It takes 1.43 eV to lift an electron across the bandgap of Cs₂SnI₃Br₃. The bandgap in CsInSe₂ amounts to approximately 2.81 eV. Cs₃BAs₂ has a 1.8 eV bandgap. $E_g$(CsBa₂SnS₄Cl) = 2.6 eV. Cs₂TeBr₄I₂ is a semiconductor with a bandgap of around 1.73 eV. Cs₂TiBr₂I₄ ($E_g$ = 1.04 eV) is a semiconductor. The bandgap of Cs₄Cd(BiCl₆)₂ is 3.2 eV. For CsHgNCl₂O₃, the bandgap is 3.1 eV. CsCuCe₂S₆ is characterized by a bandgap of 2.0 eV. Consider CsCa₂Nb₃O₁₀, which has a bandgap of 3.65 eV.